zinc silicon diarsenide
Band gap: 1.7 eV

BaRu2As2
Band gap: 0 eV

BaZn2As2
Band gap: 0.23 eV

SrCu2As2
Band gap: 0 eV

Cu3AsS3
Band gap: 1.0 eV

CsEuAsS3
Band gap: 2.0 eV